Q: What unit cell has been measured for NbSi2 (P6222)?
A: a = 4.79 Å, c = 6.59 Å.

Q: What unit cell has been measured for V3Si (Pm-3n)?
A: a = 4.71 Å, 13.0 Å³ per atom.

Task: give the experimental result for LiGaSi2O6 (P21/c, 200 K).
Answer: unit cell 10.1 Å³ per atom

Task: give the experimental result for TmTl3 (Pm-3m).
Answer: unit cell a = 4.66 Å, 25.2 Å³ per atom

Task: give the experimental result for CaMn2Ge2 (I4/mmm).
Answer: unit cell a = 4.17 Å, c = 10.88 Å, 18.9 Å³ per atom

Task: give the experimental result for CdS (P63mc).
Answer: unit cell a = 4.14 Å, c = 6.72 Å

Task: give the experimental result for BaCeN2 (P63/mmc, powder).
Answer: unit cell a = 3.65 Å, c = 12.66 Å

Q: What unit cell has been measured for C16H16O14U (P-1, 150 K)?
A: 9.7 Å³ per atom.

Task: give the experimental result for H12PdC4S2Cl2 (P21/c, 98 K).
Answer: unit cell 11.4 Å³ per atom

Q: What unit cell has been measured for Ga1.85Mn0.23S3 (P61)?
A: a = 6.4 Å, c = 18.03 Å.

Task: give the experimental result for ScAlO3 (Pnma).
Answer: unit cell a = 5.23 Å, b = 7.2 Å, c = 4.94 Å, 9.3 Å³ per atom

Task: give the experimental result for C4H2F (P-1, 293 K).
Answer: unit cell 11.0 Å³ per atom

Task: give the experimental result for Cu2MnSnS4 (I-42m, polycrystal).
Answer: unit cell a = 5.52 Å, c = 10.81 Å

Q: What unit cell has been measured for RbH3C4O4Cl4 (P-1, 295 K)?
A: 16.4 Å³ per atom.

Task: give the experimental result for IrSn0.45Se1.55 (Pa-3, pyrite, Sn/Se disordered, 300 K).
Answer: unit cell a = 6.07 Å

Q: What unit cell has been measured for KRbPdC2 (P-3m1, 295 K)?
A: a = 5.23 Å, c = 5.29 Å.

Q: What unit cell has been measured for CrTaO4 (P42/mnm)?
A: c = 3.02 Å.

Task: give the experimental result for La3InCoS7 (P63).
Answer: unit cell a = 10.13 Å, c = 6.28 Å

Task: give the experimental result for Zr0.82Y0.18O1.91 (Fm-3m, cubic fluorite, 300 K).
Answer: unit cell a = 5.15 Å

Q: What unit cell has been measured for CaV2H4O8 (P-1, triclinic metarossite, 293 K)?
A: a = 6.21 Å, b = 7.06 Å, c = 7.75 Å.

Task: give the experimental result for EuS (Fm-3m, rocksalt, 298.15 K).
Answer: unit cell a = 5.97 Å

Task: give the experimental result for C24H18NPS (P-1, 293 K).
Answer: unit cell a = 9.73 Å, b = 9.79 Å, c = 11.13 Å

Q: What unit cell has been measured for RbGaCl4 (Pnma, 293 K)?
A: a = 11.17 Å, b = 7.09 Å, c = 9.3 Å, 30.7 Å³ per atom.

Task: give the experimental result for MgS (Fm-3m, powder).
Answer: unit cell a = 5.2 Å